The band gap of TaAl is 0 eV, as it is metallic. What is the band gap of CeAl4Ni? It has none, as it is a metal.